Bi2YO4Cl
Band gap: 2.5 eV

NH4Zn2BO3Cl2
Band gap: 6.53 eV

Rb4CuSb2Cl12
Band gap: 0.9 eV

Gd2Cl3
Band gap: 0.85 eV

CsPb2Cl3.57Br1.43
Band gap: 4.1 eV

Hg2Cl2
Band gap: 3.5 eV